compound & method & elastic constant C44 [GPa] \\
\hline
Ag3Au (Fm-3m) & experiment & 48.7 \\
CaMg(CO3)2 (R-3) & experiment & 39.1 \\
PbTiO3 (P4mm, perovskite, 300 K) & experiment & 65 \\
BiB3O6 (C2, alpha, monoclinic, 300 K) & experiment & 17 \\
ZnF2 (P42/mnm) & experiment & 39.5 \\
Co (P63/mmc) & experiment & 75 \\
V0.825Cr0.175 (Im-3m, 298 K) & experiment & 43.97 \\
AlN (P63mc, film, wurtzite) & experiment & 118 \\
GaSb (F-43m, 298 K) & experiment & 43.16 \\
Se (P3221, at room temperature, on a single crystal) & experiment & 18.3 \\
Al0.86Sc0.14N (P63mc) & experiment & 112 \\
Y (P63/mmc, 295 K) & experiment & 24.3 \\
Th (Fm-3m, 300 K) & experiment & 47.8 \\
MnSi (P213, cubic B20, 300 K) & experiment & 121.5 \\
ZrW2O8 (P213, alpha, cubic, 300 K) & experiment & 27.4 \\
GeO2 (P42/mnm) & experiment & 161.5 \\